How wide is the bandgap in Eu2ZnGe2S6O? It's approximately 2.35 eV. How wide is the bandgap in Ba2BiInS5? It's 1.55 eV.